The band gap is 0.4 eV for Y2Ir2O7 and 3.36 eV for Sr2TiO3F2.